Experiment gives RbClO4 (Pnma) a unit cell of a = 9.269 Å, b = 5.814 Å, c = 7.49 Å, 16.82 Å³ per atom. Experiments find that C4H6N2S3 (P21/c, 3-layer polytype, 295 K) has a unit cell of a = 9.351 Å, b = 22.412 Å, c = 7.668 Å. Experiments find that C11H9N2O (P-1, 100 K) has a unit cell of 9.65 Å³ per atom. Experiments find that Cd2P3Cl (Cc) has a unit cell of a = 7.969 Å, b = 8.984 Å, c = 7.554 Å. Experiments find that CsIO4 (Pnma) has a unit cell of a = 5.863 Å, b = 6.035 Å, c = 14.377 Å, 21.20 Å³ per atom. Experiment gives Sr2FeGe2S6O (P-421m, 100 K) a unit cell of a = 9.418 Å, c = 6.147 Å. Experiment gives SnH8C5SNCl3 (P-1, 293 K) a unit cell of 14.16 Å³ per atom. Experiments find that As2S3 (P-1) has a unit cell of a = 5.758 Å, b = 8.717 Å, c = 10.268 Å. Experiment gives C20H22Br2N2O2 (C2/c, 293 K) a unit cell of a = 22.113 Å, b = 5.1 Å, c = 17.945 Å. Experiments find that Sm2Ir2O7 (Fd-3m, powder, cubic pyrochlore) has a unit cell of a = 10.323 Å. Experiments find that Mn2Sb2O7 (P3121) has a unit cell of a = 7.191 Å, c = 17.398 Å, 11.80 Å³ per atom. Experiments find that PuGe2 (I41/amd) has a unit cell of a = 4.102 Å, c = 13.81 Å, 19.36 Å³ per atom. Experiments find that AgSbS2 (C2/c, powder, 295 K) has a unit cell of b = 4.404 Å. Experiment gives RbAuCl4 (C2/c) a unit cell of c = 9.76 Å. Experiment gives Re0.72Fe0.28 (P63/mmc) a unit cell of a = 2.716 Å, c = 4.376 Å. Experiments find that SrNi2P2H4O10 (C2/m, 296 K) has a unit cell of 9.52 Å³ per atom. Experiment gives CdH12C6S4N2 (Pccn, 296 K) a unit cell of a = 10.055 Å, b = 14.744 Å, c = 7.952 Å, 11.79 Å³ per atom. Experiments find that KAuS2O8 (C2/c) has a unit cell of 13.87 Å³ per atom. Experiments find that Ce2C3 (I-43d) has a unit cell of a = 8.448 Å. Experiment gives Ag0.35Pd0.65 (Fm-3m, 121 nm) a unit cell of a = 3.961 Å. Experiment gives InBiS3 (Pnma, film, 500 nm) a unit cell of a = 9.927 Å, b = 3.889 Å, c = 13.222 Å. Experiments find that CuIr2S4 (Fd-3m, powder, cubic spinel, 300 K) has a unit cell of a = 9.85 Å. Experiments find that NbOCl2 (C2) has a unit cell of a = 12.841 Å, b = 3.902 Å, c = 6.715 Å. Experiment gives RuI3 (R-3, 300 K) a unit cell of a = 6.791 Å, c = 19.026 Å.